{"formula": "BaSnO3 (Pm-3m, powder): Approximate solubility limit of Ni on the Sn site: the largest x at which BaSn1-xNixO3 was found to form a single-phase solid solution, with compositions tested up to x = 0.20", "source": "experimental", "value [Ni fraction x on the Sn site]": 0.1}